The valence and conduction bands of Ge₂SeS are separated by 1.28 eV. RhGe₄ is a metallic conductor, and has no energy gap.